Values from experiment

Bi2Se3 (R-3m, rhombohedral tetradymite type, in the basal plane) by measurement -> electron mass 0.19 m_e
SiC (P63mc, 4H, along c) by measurement -> electron mass 0.33 m_e